Measured properties

NbPtSi (Pnma, powder) by measurement -> unit cell a = 6.411 Å, b = 3.817 Å, c = 7.356 Å
Sn0.884Pd2.804Ag0.312 (Pm-3m) by measurement -> unit cell a = 3.98 Å